Laboratory data

Task: give the experimental result for NiCO3 (R-3c, powder, calcite structure, 300 K).
Answer: unit cell a = 4.6 Å, c = 14.73 Å